Values from experiment

- Co2P (P-62m, powder): Co-rich limit of the hexagonal (Fe2P-type) (Co,Ni)2P solid solution at 800 °C, approximate, as mol% Co2P on the Co2P-Ni2P join; with less Ni than this the orthorhombic phase appears: value (measured) 75 mol% Co2P